HoB12 is metallic, so its band gap is 0 eV.

What is the band gap of B2O3? It is about 9.0 eV.

Zn4B6O13 is an insulator whose band gap is about 5.8 eV.

What is the band gap of Cr2B5? It has none, as it is a metal.

Co2B is metallic, so its band gap is 0 eV.

The valence and conduction bands of LiAlB14 are separated by around 1.82 eV.

Eg(Zn4B6O12Se) = 4.42 eV.

TaB2 is a metallic conductor, and has no band gap.

ZrB has no band gap: it is a metal.

Sr3B6Rh8 is a metal, with no band gap.